| Material | Eg (eV) |
|---|---|
| Tm(IO3)3 | 4.1 |
| TmSbPd | 0.09 |
| TmNiSb | 0.26 |
| TmV2BiO8 | 2.61 |